Table 6. Forbidden gap of some solids
Material	Eg (eV)
RhBi2	0
C2RhU2	0
rhodium diphosphide (RhP2)	1.0
Rh2Sr	0
RhTeCl	0.7
Pb2Rh	0